Experimental results

When SrTiO3 (Pm-3m, powder) is measured, the unit cell is a = 3.91 Å.
Researchers measured KS2O3 (Cc) and found that its unit cell is 18.2 Å³ per atom.
When MgCr2S4 (Fd-3m, powder) is measured, the unit cell is a = 10.14 Å.
When MnZnTe2 (F-43m) is measured, the unit cell is a = 6.21 Å.